C₂₂H₁₈NPCuI's band gap is around 2.3 eV. BaSr₂Sc₂Cu₂S₂O₅'s band gap is approximately 3.21 eV. Ba₃Sc₂Cu₂Se₂O₅ (Eg = 3.09 eV) is a wide-gap material. Cu₂SrGeS₄ has a 2.8 eV band gap. Cu0.59Ga0.575Ge0.42S2 has a wider band gap (2.41 eV) than Cu1.96Zn0.99Ge0.28Si0.74Se4 (1.86 eV).